NiZr
Band gap: 0 eV

LuNiBC
Band gap: 0 eV

La3Ni4Si4
Band gap: 0 eV

MoNiP
Band gap: 0 eV

Ni3Sn4
Band gap: 0 eV

nickel(II) aluminate (NiAl2O4)
Band gap: 3.34 eV